Table 7. Band gap of some solids
Material	E_g (eV)
Se0.5Te0.5	0.75
BeSe	4.2
BaIn2Se4	2.62
Ba2As2S4.8Se0.2	1.92
AgPbBiSe3	0.48
Ga0.8In1.2Se3	2.19